| formula | refractive index, measured |
|---|---|
| SiPbO3 (P2/c, at 589 nm, least principal value) | 1.9 |
| Ca2SiO4 (P21/c, at 589 nm, least principal value) | 1.7 |
| PbSeO3 (P21/m) | 2.1 |
| BN (P63/mmc, at 1000 nm, in the basal plane) | 2 |